Table 4. Band gap of some solids
Material	Eg (eV)
LiNb0.25Ta0.75O3	4.18
BTa₂	0